{"formula": "TbAgAs2 (Pnma, powder)", "source": "measured", "unit cell": "b = 3.94 Å"}
{"formula": "Mn1.2Co1.8TeO6 (R-3, 295 K)", "source": "measured", "unit cell": "a = 8.71 Å, c = 10.55 Å"}
{"formula": "C20H16F6N2 (P21/c, 90 K)", "source": "measured", "unit cell": "a = 7.64 Å, b = 15.59 Å, c = 16.45 Å"}
{"formula": "La0.54Y0.46 (R-3m)", "source": "measured", "unit cell": "a = 3.69 Å"}
{"formula": "Nb4GaS8 (P-421m, 20 K)", "source": "measured", "unit cell": "a = 9.99 Å, c = 9.98 Å, 19.2 Å³ per atom"}
{"formula": "LiScP2O7 (P21)", "source": "measured", "unit cell": "12.5 Å³ per atom"}
{"formula": "InRe3C14I2O14 (P-1)", "source": "measured", "unit cell": "19.1 Å³ per atom"}
{"formula": "YbAl3B4O12 (R32)", "source": "measured", "unit cell": "a = 9.25 Å, c = 7.19 Å, 8.9 Å³ per atom"}
{"formula": "Sr2LiOsO6 (I4/m, powder, 300 K)", "source": "measured", "unit cell": "a = 5.53 Å"}
{"formula": "Cs2Pd3S4 (C2/m)", "source": "measured", "unit cell": "25.9 Å³ per atom"}
{"formula": "C7H4 (R3c, 277 K)", "source": "measured", "unit cell": "a = 16.64 Å, c = 7.7 Å, 9.3 Å³ per atom"}
{"formula": "KTeOF3 (P42/n)", "source": "measured", "unit cell": "a = 10.08 Å, c = 7.9 Å, 16.7 Å³ per atom"}
{"formula": "NH6SiC2OF3 (P21/c, 133 K)", "source": "measured", "unit cell": "10.5 Å³ per atom"}
{"formula": "BaAuMg (Pnma)", "source": "measured", "unit cell": "a = 8.01 Å"}
{"formula": "HO (P41212)", "source": "measured", "unit cell": "a = 4.06 Å, c = 8 Å, 8.2 Å³ per atom"}
{"formula": "C22H12N2O2S (Pbca, 123.1 K)", "source": "measured", "unit cell": "a = 15.34 Å, b = 8.43 Å, c = 23.97 Å"}
{"formula": "Ca2Ge3Pt (P6/mmm)", "source": "measured", "unit cell": "a = 8.45 Å, c = 4.22 Å, 21.7 Å³ per atom"}
{"formula": "PtSb2 (Pa-3)", "source": "measured", "unit cell": "a = 6.44 Å"}
{"formula": "Cr2O3 (R-3c, 298 K)", "source": "measured", "unit cell": "a = 4.96 Å, c = 13.59 Å, 9.6 Å³ per atom"}
{"formula": "NaLiZrSi6O15 (Cmce)", "source": "measured", "unit cell": "a = 14.33 Å, b = 17.35 Å, c = 10.16 Å, 13.2 Å³ per atom"}
{"formula": "AlH14C4N2OF5 (P21/c, 293 K)", "source": "measured", "unit cell": "8.0 Å³ per atom"}
{"formula": "SrGeAu3 (P4/nmm, 173 K)", "source": "measured", "unit cell": "a = 6.26 Å, c = 5.51 Å, 21.6 Å³ per atom"}
{"formula": "HfSe4Cl6 (P42/ncm)", "source": "measured", "unit cell": "a = 10.88 Å, c = 10.41 Å, 28.0 Å³ per atom"}
{"formula": "C2H4O3N6 (P21/c, 293 K)", "source": "measured", "unit cell": "10.1 Å³ per atom"}